K3Sb (α)
Band gap: 1.1 eV

KAg3Se2
Band gap: 1.0 eV

KV3O8
Band gap: 1.91 eV

KLaTiO4
Band gap: 4.09 eV

(K3I)SmB12(GaS4)3
Band gap: 2.35 eV

K3Sm(AsS4)2
Band gap: 2.2 eV